Experimental results

compound & method & value [fraction of Mo sites] \\
\hline
Si2Mo (I4/mmm): Solubility limit of Nb in tetragonal C11b MoSi2, as the fraction x of Mo sites in (Mo1-xNbx)Si2. In real samples Nb replaces Mo, not Si; above this amount a Nb-rich hexagonal C40 phase forms. Temperature not stated & experiment & 0.039 \\